How wide is the energy gap in Sr₃GeOSe₄? It's 3.52 eV. With an energy gap of approximately 3.63 eV, SrZnGeS₄ is a wide-gap material. Strontium magnesium molybdenum oxide is a semiconductor. Its energy gap is about 2.7 eV. For SrNi₅As₃, the energy gap is zero.